Table 2. Band-gap energy of some solids
Material	E_g (eV)
CeIrSn	0
Ce2Ge5Rh3	0
CePd2Al	0
CaCe2S4	2.15
CeRh3	0
CeCoGe2	0
CsCuCe2S6	2.0
CeRhSn	0
CeAl4Ni	0
CeNi9Si4	0